By experiment, one obtains for KNaNb2O6 (Amm2, 95.5% dense, 303 to 468 K) a linear thermal expansion coefficient of 2.96 10⁻⁶/K.

By experiment, one obtains for Al2SiO5 (P-1, 298 to 1073 K) a linear thermal expansion coefficient of 8.37 10⁻⁶/K.